Another example is Li₂BaSnSe₄, with a bandgap of 2.18 eV. What is the bandgap of CsSnI₂Br? It is around 1.4 eV. Sn₄Se₃S's bandgap is approximately 0.94 eV. What is the bandgap of Sn₄Ir? It has none, as it is a metal. K₃AgSn₃Se₈ possesses a bandgap of approximately 1.8 eV. Ni₃Sn₂S₂ is metallic, so its bandgap is 0 eV.